Ba₃SnSb₂Se₈ is known to have a band gap of 0.97 eV. Na₂BaSnS₄ has a 3.27 eV band gap. CsSnCl1.5Br1.5 has a wider band gap (2.26 eV) than Cu₂BaSnSe₂S₂ (1.63 eV). Eg(SnI₂(O₃F)₂) = 4.08 eV. Eg(SnS1.76Se0.24) = 1.95 eV.